{"formula": "Mn3Al10 (P63/mmc): Site-averaged distance from the 13-fold (12k) Al/Si site to its pair of equivalent Mn neighbours in Mn3Al9Si (one Al in ten replaced by Si; Al and Si not told apart by experiment), shortened from 2.71 Å in Si-free Mn3Al10", "source": "experimental", "value [Å]": 2.68}
{"formula": "MgO (Fm-3m, powder, 295 K): Pd-Mg second-shell distance around Pd (as Pd4+) dissolved on Mg sites in MgO, 0.2 wt% Pd from Pd nanoparticles heated in air at 1073 K; the host's Mg-Mg distance is 3.01 Å", "source": "experimental", "value [Å]": 2.99}
{"formula": "In (I4/mmm, powder, 78 K): Basal edge a of the face-centred tetragonal cell (√2 times the I4/mmm a) of indium with 1 at.% Bi at 78 K; c/a rises with Bi content (1.08799 here)", "source": "experimental", "value [Å]": 4.5555}
{"formula": "InP (F-43m, 295 K): Er-P nearest-neighbour bond length around dilute Er substituting on the In site of InP (fourfold coordinated, fitted coordination number 3.9), at room temperature; uncertainty 0.02 Å", "source": "experimental", "value [Å]": 2.67}
{"formula": "TiSe2 (P-3m1, 110 K): In-plane lattice constant a of 1T-TiSe2 under 3.12 GPa of hydrostatic pressure at 110 K, down from 3.5395 Å at 0 GPa and 300 K (the drop includes thermal contraction)", "source": "experimental", "value [Å]": 3.4763}
{"formula": "Al2CdS4 (I-4, powder, along c, 300 K): Lattice constant c of defect-chalcopyrite CdAl2S4 under 9.9 GPa of hydrostatic pressure (not biaxial strain), down from 10.085 Å at 1 atm", "source": "experimental", "value [Å]": 9.664}
{"formula": "Al2SiO5 (Pnnm): Mean Fe-O bond length around dilute Fe3+ replacing Al in natural andalusite from Jenipapo, Brazil (minor impurity, amount given only qualitatively), averaged over Fe on the octahedral and 5-fold Al sites; ±0.02", "source": "experimental", "value [Å]": 1.94}